Values from experiment

In the laboratory, Sr2Nb2O7 (Cmc21) shows a unit cell of a = 3.933 Å, b = 26.726 Å, c = 5.683 Å.